Bandgap
- LuRhO3: 2.2 eV
- Cs2NaLu0.995Ce0.005Br6: 6.46 eV